Some typical values of the band-gap energy are 0.86 eV for SnS0.1Se0.9, 4.64 eV for Ba2In2Si3O10S, 2.3 eV for Tl2GeS3, 1.53 eV for SnS0.83Se1.17, 2.48 eV for Zn0.05Cd0.95S, 2.57 eV for PbGeS3, 0 eV for Ti2S, 2.5 eV for LaS1.86Se0.14, 0 eV for Ti5S and 2.77 eV for BaHgSnS4.